{"formula": "Ti2AlC0.44N0.44 (P63/mmc)", "source": "measured", "unit cell": "a = 3.022 Å, c = 13.615 Å"}
{"formula": "SrMo0.97Co0.03O4 (I41/a)", "source": "measured", "unit cell": "a = 5.378 Å, c = 12.029 Å"}
{"formula": "Na3P (P63/mmc)", "source": "measured", "unit cell": "a = 4.98 Å, c = 8.797 Å, 23.62 Å³ per atom"}
{"formula": "AlNi3Sb (P63/mmc)", "source": "measured", "unit cell": "a = 4.03 Å, c = 5.13 Å"}
{"formula": "OsCl2O (Immm)", "source": "measured", "unit cell": "a = 3.575 Å"}
{"formula": "BiFe0.95Cr0.05O3 (R3c, nanostructure)", "source": "measured", "unit cell": "a = 5.567 Å, c = 13.879 Å"}
{"formula": "Cu2SiHgS4 (Pmn21)", "source": "measured", "unit cell": "a = 7.592 Å, b = 6.484 Å, c = 6.269 Å"}
{"formula": "ZnSO4 (Pnma, powder, 298 K)", "source": "measured", "unit cell": "a = 8.588 Å, b = 6.74 Å, c = 4.77 Å"}
{"formula": "ScYNdGdH10 (Fm-3m, FCC solid solution hydride (gamma))", "source": "measured", "unit cell": "a = 5.304 Å"}
{"formula": "K2SiF6 (P63mc)", "source": "measured", "unit cell": "a = 5.646 Å, c = 9.232 Å"}
{"formula": "C (P63/mmc, monolayer, graphene monolayer)", "source": "measured", "unit cell": "a = 2.464 Å"}
{"formula": "Pr3RuCl3 (Pnma, 293 K)", "source": "measured", "unit cell": "a = 14.323 Å, b = 4.004 Å, c = 12.576 Å, 25.76 Å³ per atom"}
{"formula": "Tb11Ni4In9 (Cmmm, powder, 300 K)", "source": "measured", "unit cell": "a = 14.401 Å, b = 21.632 Å, c = 3.629 Å"}
{"formula": "LaGaO3 (Pnma)", "source": "measured", "unit cell": "c = 5.525 Å"}
{"formula": "Zn0.5Co0.5S (P63mc, nanostructure)", "source": "measured", "unit cell": "a = 3.8 Å, c = 6.22 Å"}
{"formula": "Rb4O6 (I-43d, powder, cubic Pu2C3 type)", "source": "measured", "unit cell": "a = 9.323 Å"}
{"formula": "Fe0.8Co0.2Se (P4/nmm)", "source": "measured", "unit cell": "a = 3.756 Å, c = 5.483 Å"}
{"formula": "AgAu (Fm-3m)", "source": "measured", "unit cell": "a = 4.088 Å"}
{"formula": "Mg6Cu16Si7 (Fm-3m)", "source": "measured", "unit cell": "a = 11.65 Å, 13.63 Å³ per atom"}
{"formula": "TmCr(BO3)2 (R-3, powder, dolomite-type, hexagonal setting, 300 K)", "source": "measured", "unit cell": "a = 4.753 Å, c = 15.483 Å"}
{"formula": "Cs2ReF6 (P-3m1, 100 K)", "source": "measured", "unit cell": "c = 4.931 Å"}
{"formula": "C3HCl2 (P21/c, 295 K)", "source": "measured", "unit cell": "16.13 Å³ per atom"}
{"formula": "Co2Ti0.6V0.4Sn (Fm-3m)", "source": "measured", "unit cell": "a = 6.014 Å"}
{"formula": "CaC2 (P-1)", "source": "measured", "unit cell": "16.32 Å³ per atom"}
{"formula": "CdBiBrO2 (I4/mmm)", "source": "measured", "unit cell": "a = 3.957 Å, c = 12.45 Å"}
{"formula": "Sr2MnRuO6 (I4/mcm, 295 K)", "source": "measured", "unit cell": "a = 5.456 Å, c = 7.908 Å"}
{"formula": "YbZn (Pm-3m)", "source": "measured", "unit cell": "a = 3.629 Å, 23.90 Å³ per atom"}
{"formula": "BaSm2CoO5 (Immm)", "source": "measured", "unit cell": "c = 11.703 Å"}
{"formula": "SnBr2 (Pnma, powder)", "source": "measured", "unit cell": "a = 8.394 Å, b = 4.237 Å, c = 10.525 Å"}
{"formula": "Li2SiO3 (Cmc21)", "source": "measured", "unit cell": "c = 4.66 Å"}
{"formula": "LiGaSi2O6 (P21/c, 200 K)", "source": "measured", "unit cell": "10.05 Å³ per atom"}
{"formula": "LiRhF6 (R-3)", "source": "measured", "unit cell": "a = 5.02 Å, c = 13.559 Å, 12.33 Å³ per atom"}